Ytterbium hexaboride (YbB6) is known to have an energy gap of approximately 0.3 eV. Another example is ytterbium(II) sulfide (YbS), with an energy gap of 1.0 eV. YbC6 is metallic, so its energy gap is 0 eV. YbCuAl has no energy gap: it is a metal. Take the energy gap of ytterbium monoselenide to be around 1.35 eV. Diytterbium trisulfide (Yb2S3) has a 2.38 eV energy gap. Ytterbium manganite is a semiconductor. Its energy gap is about 1.35 eV. How wide is the energy gap in Yb(MnSb)2? It's 0.4 eV. The valence and conduction bands of NaYbSe2 are separated by around 1.9 eV. NaYbO2 is characterized by an energy gap of 4.5 eV.